CsZnLaTe3 has a band gap of 2.12 eV. Zinc silicon diphosphide (ZnSiP2) is a semiconductor with a band gap of 2.1 eV. The band gap is 2.5 eV in Li2ZnGeSe4, against 2.16 eV in Sr2ZnCu2(SeO)2. CsZnAgS2 and Sr2ZnGe2O7 have band gaps of 2.12 and 4.31 eV, respectively.